What is the forbidden gap of Zr₂Ir? It has none, as it is a metal. U₂RhIn₈ is a metallic conductor, and has no forbidden gap. InSb has a 0.17 eV forbidden gap. Al0.9In1.1Se3 is a semiconductor with a forbidden gap of about 2.3 eV. Take the forbidden gap of Ag₂In₂GeSe₆ to be 1.55 eV. CuIn₅S₈ is characterized by a forbidden gap of approximately 1.3 eV. E_g(NaInO₂) = 3.9 eV. In is a metallic conductor, and has no forbidden gap. Al0.44In0.56P's forbidden gap is approximately 2.33 eV. The forbidden gap in Ga0.8In1.2Se3 amounts to around 2.19 eV.